The band gap of Cd₂P₃I (1.74 eV) is narrower than that of Rb₂Au₂Cd₂S₄ (2.81 eV).

The accepted value for the band gap of Ba₂Cd₂Cu₂S₅ is 2.21 eV.

How wide is the band gap in ZnCd₄Te₅? It's 1.64 eV.